Cs2TiBr2I4 exhibits a bandgap of 1.04 eV. $E_g$(BiBr0.5I0.5) = 0.1 eV.